CsNdNb₂O₇ is a wide-gap material with a band gap of 3.64 eV.

Nb₃Be₂ has no band gap: it is a metal.

The band gap of Nb₄NiSi is 0 eV, as it is metallic.

NbRe has a band gap of 0 eV. It is a metal.

Ag₂Nb₄O₁₁ is a wide-gap material. Its band gap is approximately 3.1 eV.

Niobium-tin (Nb₃Sn) is metallic, so its band gap is 0 eV.